Laboratory data

- CaS (Fm-3m): Relative drop in volume when CaS transforms from rock salt (B1) to the CsCl structure (B2) at 40 GPa (positive means B2 is denser): value (measured) 10.2 %